Measured properties

[experimental] NaSmP4O12 (P21/c, 293 K): unit cell = 12.88 Å³ per atom
[experimental] Ag0.82Sb0.82Cd0.36S2 (C2/c, 295 K): unit cell = b = 4.395 Å
[experimental] PbSe2O5 (P21/c, 295 K): unit cell = 15.58 Å³ per atom
[experimental] TiN (Fm-3m, powder, 298 K): unit cell = a = 4.246 Å
[experimental] BaLiSbSe3 (Pbam, 293 K): unit cell = a = 12.117 Å, b = 12.644 Å, c = 9.102 Å, 29.05 Å³ per atom
[experimental] C9H14Cl6N2O4 (P21, 293 K): unit cell = 12.39 Å³ per atom
[experimental] RbUF6 (C2/m, powder, 298 K): unit cell = a = 11.859 Å
[experimental] SiBr3 (C2/m, 173 K): unit cell = a = 6.633 Å, b = 11.438 Å, c = 7.507 Å
[experimental] K2Te (Fm-3m): unit cell = a = 8.233 Å, 46.50 Å³ per atom
[experimental] Mg3NF3 (Pm-3m): unit cell = a = 4.216 Å
[experimental] Zr3Cu4Si2 (P-62m): unit cell = a = 6.372 Å, c = 3.98 Å, 15.55 Å³ per atom
[experimental] Li3PO4 (Pmn21): unit cell = a = 6.115 Å, b = 5.239 Å, c = 4.855 Å, 9.72 Å³ per atom
[experimental] BaGd2ZnO5 (Pnma, powder): unit cell = a = 12.494 Å, b = 5.774 Å, c = 7.157 Å
[experimental] VCdH16N5O6 (P-1, 120 K): unit cell = 9.09 Å³ per atom
[experimental] Al0.8Ga3.2Bi2O9 (Pbam, 293 K): unit cell = a = 7.883 Å, b = 8.246 Å, c = 5.843 Å
[experimental] CeRuPO (P4/nmm, powder, tetragonal ZrCuSiAs type): unit cell = c = 8.256 Å